| Compound | Band gap (eV) |
|---|---|
| RbCuZrS3 | 1.44 |
| silver antimony sulfide (AgSbS2) | 1.72 |